In₂O₃(ZnO)₃ has a 2.6 eV bandgap.

The accepted value for the bandgap of Sr2Ti0.6Mn0.4O4 is 1.8 eV.

With a bandgap of around 7.15 eV, Lu₂Si₂O₇ is an insulator.

NpN is a metal ($E_g$ = 0 eV).